Laboratory data

## CaTiO3 (Pnma, 295 K)
Experimental results
unit cell: c = 5.38 Å

## LiPrW2O8 (P-1)
Experimental results
unit cell: 12.93 Å³ per atom